Values from experiment

| formula | unit cell, measured |
|---|---|
| Li2MnO3 (C2/m) | 8.2 Å³ per atom |
| Cd2PCl2 (P21/c) | 23.9 Å³ per atom |